K2Ce(PO4)2
Energy gap: 2.46 eV

Gd2Sn2O7
Energy gap: 4.9 eV

Sr2Sb2O7
Energy gap: 4.0 eV

SrIn2O4
Energy gap: 3.6 eV

Ca2GeGa2S6O
Energy gap: 3.15 eV

Nd2O3
Energy gap: 4.6 eV